TlBiP2S6
Band-gap energy: 1.81 eV

Tl3PS4
Band-gap energy: 2.2 eV

Tl2SiS3
Band-gap energy: 2.6 eV

Tl2O3
Band-gap energy: 1.4 eV

PbTl2
Band-gap energy: 0 eV

Tl
Band-gap energy: 0 eV